| Compound | $E_g$ (eV) |
|---|---|
| Dy₂Mo₂O₇ | 0.17 |
| CsZnDyTe₃ | 2.12 |
| Dy₄Ti(SeO)₄ | 0.31 |
| erbium manganite | 1.6 |
| LaErS₃ | 1.6 |
| CdEr₂S₄ | 1.8 |